The conduction band of BaAlBO3F2 lies 7.52 eV above its valence band.

What is the gap of ZrAl2? It has none, as it is a metal.